Measured properties

## BiTeCl (P63mc, hexagonal layered low-pressure phase): A1(LO) (first), linear coefficient at zero pressure
Measured results
value: 6 cm-1/GPa

## InN (P63mc, film, 295 K): Linear hydrostatic pressure coefficient of the A1(TO) phonon frequency (449 cm-1 at zero pressure) of wurtzite InN (positive: stiffens under compression)
Measured results
value: 5.3 cm-1/GPa

## AlN (P63mc, wurtzite, 300 K): E2(high), uniaxial compression along c (-b~)
Measured results
value: 1.66 cm-1/GPa

## SrTiO3 (I4/mcm, tetragonal I4/mcm, 300 K): lowest A1g Raman mode
Measured results
value: 3.6 cm-1/GPa